The band-gap energy is 0 eV for SmCo₉Si₄ and 1.2 eV for IrSi₃As₃.